Take the band gap of Fe2O3 to be 2.2 eV. Fe2B2O5 possesses a band gap of 3.6 eV. LuFe2O4 is a semiconductor with a band gap of about 0.5 eV. For Cs2NaFeCl6, the band gap is 2.07 eV. Fe3Th7 is metallic, so its band gap is 0 eV. $E_g$(Ca2FeClO3) = 2.19 eV.